Band gap
- K2PtI6: 1.36 eV
- CePtSi2: 0 eV
- PtS: 0.64 eV
- InPt3: 0 eV
- PuPt2In7: 0 eV
- PuPt3: 0 eV